Take the band gap of Cu1.93Zn0.98Si1.03Se4 to be 2.22 eV.

CuSbSe2 is a semiconductor with a band gap of 1.1 eV.

Ag2In2GeSe6 possesses a band gap of around 1.55 eV.

La3Se4Cl has a band gap of 1.75 eV.

Consider Y4O4Se2.83, which has a band gap of about 1.28 eV.

The band gap of GdMo6Se8 is 0 eV, as it is metallic.